LaCrGe3 is metallic, so its band gap is 0 eV.

Another example is CuLa3GeSe7, with a band gap of 2.0 eV.

With a band gap of 1.89 eV, La4Se3O4 is a semiconductor.

BaLa2Ti3O10 has a band gap of approximately 3.33 eV.

The conduction band of La3GaS5O lies about 2.3 eV above its valence band.

For LaRu2P2, the band gap is zero.

LaBi2ClO4 has a band gap of approximately 2.79 eV.

The band gap of LaPt3P is 0 eV, as it is metallic.

LaZn is a metal (Eg = 0 eV).

Another example is LaNb3O9, with a band gap of 3.22 eV.